Another example is dibismuth trimolybdenum dodecaoxide, with a band gap of approximately 2.88 eV. The band gap of strontium gallate is 4.7 eV. Going from SmInO3 to Na2HC3N3O3, the band gap rises from 4.12 eV to 5.06 eV. Take the band gap of La2CrO6 to be 2.39 eV. Rb1.54Cu0.77Ti7.23O16 ($E_g$ = 2.35 eV) is a semiconductor. Dilithium tungstate (Li2WO4) is known to have a band gap of 4.1 eV. What is the band gap of Ba0.4Sr0.6Nb2O6? It is 3.35 eV. Bi0.5Y0.5VO4 ($E_g$ = 2.7 eV) is a semiconductor. The accepted value for the band gap of Te2V2O9 is 2.0 eV.